| Compound | Eg (eV) |
|---|---|
| chromium trioxide | 2.0 |
| lanthanum chromite | 3.21 |
| La2CrO6 | 2.39 |
| YCrB4 | 0.2 |
| chromium diantimonide (CrSb2) | 0.16 |
| bismuth iron chromium oxide | 1.5 |
| chromium(III) iodide | 1.2 |
| barium chromate (BaCrO4) | 2.63 |
| chromic oxide | 3.4 |
| Sb1.97Cr0.03Te3 | 0.17 |